Mn₅Si₃ is metallic, so its band gap is 0 eV.

It takes around 2.38 eV to lift an electron across the band gap of Zn0.51Mn0.49Ga2Se4.

Co₂MnGa is a metal ($E_g$ = 0 eV).

Mn₂Au is a metal, with no band gap.

Dimanganese phosphide (Mn₂P) is a metal ($E_g$ = 0 eV).

$E_g$(copper manganese tin selenide (Cu₂MnSnSe₄)) = 0.88 eV.